Take the bandgap of GaTe0.6Se0.4 to be 1.78 eV. What is the bandgap of CrTe? It has none, as it is a metal. How wide is the bandgap in Cd0.9482Zn0.0518Te? It's 1.54 eV. Consider Se0.5Te0.5, which has a bandgap of 0.75 eV. Eg(Sm2Te3) = 0.7 eV. What is the bandgap of Pb0.85Sn0.15Te? It is 0.11 eV.